The band gap is 0.7 eV in dithallium tritelluride (Tl2Te3), against 0.08 eV in Ag2SnTe3.

GaSe0.32Te0.68 has a wider band gap (1.77 eV) than SnSe0.8Te0.2 (0.6 eV).

Rubidium hexachlorotellurate (Rb2TeCl6) has a band gap of 2.38 eV.

Ge8Sb2Te11 (Eg = 0.58 eV) is a semiconductor.